Band gap
- Cu6PS5Cl: 2.22 eV
- Ag6PS5Cl: 2.01 eV